Some typical values of the bandgap are 0 eV for EuGePt, 0 eV for PtCoO2, 0 eV for SrPt3P, 0 eV for PuPt2In7, 0 eV for PuRh3 and 1.95 eV for RbPAuSe3.